Table 8. Bandgap of some solids
Material	$E_g$ (eV)
uranium beryllide	0
Nb3Be	0
beryllium telluride	2.8
NpBe13	0